| Material | $E_g$ (eV) |
|---|---|
| Ag₅IO₆ | 1.4 |
| Ag0.5In0.5ZnS2 | 1.95 |
| Al₂Ag₂Bi₂S₃Cl₈ | 2.2 |
| Cu0.55Ag0.4InTe2 | 0.89 |